In the laboratory, PdGe (Pnma, film, 295 K) shows a resistivity of 30 μΩ cm.
In the laboratory, CrO2 (P42/mnm, nanostructure, 100 nm, along c, 300 K) shows a resistivity of 259 μΩ cm.
According to lab measurements, Ce (P63/mmc, polycrystal, 295 K) has a resistivity of 82.8 μΩ cm.
In the laboratory, Fe4N (Pm-3m, film, 55 nm, 300 K) shows a resistivity of 110 μΩ cm.
According to lab measurements, SrFe2As2 (I4/mmm, 300 K) has a resistivity of 290 μΩ cm.
According to lab measurements, Ti2Al1.04N0.98 (P63/mmc, 300 K) has a resistivity of 25 μΩ cm.
In the laboratory, LuH2 (Fm-3m, cubic fluorite, 295 K) shows a resistivity of 9.3 μΩ cm.
In the laboratory, PdTe2 (P-3m1, ceramic, CdI2 type, 300 K) shows a resistivity of 60 μΩ cm.
According to lab measurements, Pd (Fm-3m, polycrystal, 293 K) has a resistivity of 10.54 μΩ cm.
According to lab measurements, Cr2GeC (P63/mmc, film, 295 K) has a resistivity of 53 μΩ cm.
In the laboratory, NbN (Fm-3m, film, 100 nm, 295 K) shows a resistivity of 31.2 μΩ cm.
In the laboratory, Ca2Ru2O7 (Fd-3m, 295 K) shows a resistivity of 2000 μΩ cm.
According to lab measurements, LaNiO3 (R-3c, 295 K) has a resistivity of 90 μΩ cm.
According to lab measurements, CaLiAu (Pnma, 300 K) has a resistivity of 19 μΩ cm.
In the laboratory, YB2 (P6/mmm, 300 K) shows a resistivity of 39 μΩ cm.
According to lab measurements, NaAlSi (P4/nmm, tetragonal anti-PbFCl type, in the basal plane, 300 K) has a resistivity of 1660 μΩ cm.